Take the bandgap of SnS1.88Se0.12 to be about 2.01 eV. $E_g$(Cs₂Sb₂Sn₃S₁₀) = 2.34 eV.